| Crystal | $E_g$ (eV) |
|---|---|
| CeCoSi3 | 0 |
| CePt3B | 0 |
| CePt2Sn2 | 0 |
| Ce2S3 | 2.0 |
| Ce2IrIn8 | 0 |
| CeS | 0 |
| CeFe2Al10 | 0.06 |
| KCuCe2S6 | 1.8 |
| Gd2Cl3 | 0.85 |
| NbCl5 | 2.7 |